Table 2. Band gap of some solids
Material	Eg (eV)
AgFeSe2	0.23
Al0.28In1.72Se3	2.0
Cu2ZnSnS0.92Se3.08	1.19
Cu2CdGeSe4	1.2